{"formula": "C4H9O2NS (P-1, 215 K)", "source": "experimental", "unit cell": "8.84 Å³ per atom"}